Some typical values of the band gap are 1.7 eV for zinc silicon diarsenide, 1.45 eV for silicon monoarsenide, 0 eV for pentamolybdenum trisilicide and 0 eV for Ce2Rh3Si5.